Forbidden gap
- CrI3: 1.2 eV
- YCrB4: 0.2 eV
- CoCr2O4: 2.5 eV
- LaCrO3: 3.21 eV